Consider Bi4MoWO12, which has a band gap of 2.59 eV. The band gap in Ba2NiWO6 amounts to approximately 3.2 eV. What is the band gap of Tc3W2? It has none, as it is a metal. Li2W2O7 is characterized by a band gap of 4.03 eV.